Table 1. Energy gap of some solids
Material	Eg (eV)
Cu3AsS3	1.0
Cu3N	1.75
LiCu3TiS4	2.23
CuAuSe4	0.52
CuGa0.25In0.75Se2	1.13
Cu3AsSe4 (I-42m)	0.88